The valence and conduction bands of Gd2SO2 are separated by 4.6 eV. $E_g$(Gd3Ga3Al2O12) = 5.96 eV. LaGdCuO4 has a band gap of around 1.8 eV. With a band gap of 2.41 eV, Gd4GaSbS9 is a semiconductor. Gadolinium(III) oxide (Gd2O3) has a 5.3 eV band gap. For GdBrH2, $E_g$ = 2.66 eV. For In0.14Ga0.86Sb, the band gap is approximately 0.55 eV. For Ga2Mo2C, the band gap is zero. Cadmium thiogallate is characterized by a band gap of 3.44 eV. Take the band gap of Ca5Ga2Sb6 to be around 0.43 eV.